Gap
- Ni(CN)₂: 2.0 eV
- C₆Li: 0 eV
- KCdCO₃F: 5.11 eV
- K₂Pb₃C₃O₉F₂: 4.32 eV